The valence and conduction bands of magnesium heptaboride are separated by 1.9 eV. Boron trisulfide (B2S3) is characterized by a forbidden gap of around 3.7 eV. Nb3B4 is a metallic conductor, and has no forbidden gap. The forbidden gap of yttrium diboride is 0 eV, as it is metallic.